| Compound | E_g (eV) |
|---|---|
| AgGaGe2Se6 | 2.15 |
| Dy3GaS6 | 2.8 |
| Cd2GaAgS4 | 2.28 |
| Ti3GaO | 0 |
| Ga2Sn2S5 | 2.14 |
| Li0.8Zn0.2Ge1.8Ga0.2N3 | 3.54 |
| CuGaS1.5Se0.5 | 2.29 |
| Ni3Ga | 0 |
| GaMo3 | 0 |
| Cu2Ga2.4ZnS5.6 | 2.3 |